Reported measurements

| composition | value [cm-1], measured |
|---|---|
| YVO4 (I41/amd, powder): Total blue shift (positive = to higher energy) of the room-temperature excitation edge of the 550 nm Bi-V charge-transfer emission in YV1-xPxO4 doped with 1% Bi, as P replaces V from x = 0 to about x = 0.8; the authors ascribe it to a widening of the host band gap | 3200 |
| BaO2 (I4/mmm, powder, 295 K): Raman frequency of the in-phase peroxide-like O-O stretch at room temperature, with 41.2% of Ba replaced by K (842.6 cm-1 in undoped BaO2 in the same work) | 844.8 |
| GaAs (P63mc, nanostructure): E1(LO) phonon frequency of a wurtzite GaAs nanowire at the largest uniaxial tension along c (c-axis strain about +2%, basal plane contracting; not biaxial in-plane strain), down from 289.2 cm-1 unstrained. Room temperature | 286.6 |
| SiB3 (Imma): Downshift of the upper Raman band of B-B stretching between icosahedra (1075 to 1068 cm-1) when Ge replaces 19.4% of the Si atoms (not B) in β-SiB3; positive is a lower wavenumber | 7 |
| Sb2Te3 (R-3m, powder): Frequency of the A1g(1) Raman mode with 30% of the Sb replaced by Bi (Bi0.6Sb1.4Te3), down from a literature value of 70.6 cm-1 in pure Sb2Te3 | 66.5 |
| InAs (F-43m, film, 80 K): Frequency of the local vibrational mode of substitutional 14N on the As site in InAs1-xNx with x = 2.2%, at 80 K | 443 |
| Ga2O3 (R-3c): Frequency of the lower A2u infrared TO phonon with all Ga of corundum Ga2O3 replaced by Al (sapphire); up from 271.5 cm-1 with no Al | 396 |
| S (R-3, 295 K): Raman frequency of the Eg libration of rhombohedral S6 compressed to 7.9 GPa at room temperature (95 cm-1 at ambient pressure) | 156.3 |
| GaAs (P63mc, nanostructure): A1(TO) phonon frequency of a wurtzite GaAs nanowire at the largest uniaxial tension along c (c-axis strain about +2%, basal plane contracting; not biaxial in-plane strain), down from 265.5 cm-1 unstrained. Room temperature | 256.6 |